zinc aluminum selenide
Bandgap: 3.5 eV

V5Al8
Bandgap: 0 eV

Al0.08In1.92Se3
Bandgap: 1.8 eV

hafnium trialuminide
Bandgap: 0 eV

Al2CdSe4
Bandgap: 2.95 eV

nickel trialuminide (NiAl3)
Bandgap: 0 eV

tantalum trialuminide (TaAl3)
Bandgap: 0 eV

Co2CrAl
Bandgap: 0 eV

FeGa2.724Al0.276
Bandgap: 0.42 eV

YAG
Bandgap: 6.5 eV